NiMn is a metallic conductor, and has no band gap.

Manganese disulphide's band gap is 2.0 eV.

Copper manganese tin sulfide (Cu2MnSnS4) is a semiconductor with a band gap of 1.59 eV.

Mn3Ga is metallic, so its band gap is 0 eV.

Copper manganese tin selenide (Cu2MnSnSe4)'s band gap is 0.88 eV.

Calcium manganese oxide has a 1.55 eV band gap.

What is the band gap of DyMn2O5? It is around 1.78 eV.

Ca0.95Mn0.05MoO4 is a wide-gap material. Its band gap is about 3.76 eV.

Zn0.88Mn0.12Te (Eg = 2.32 eV) is a semiconductor.

It takes approximately 1.3 eV to lift an electron across the band gap of manganese(II) telluride.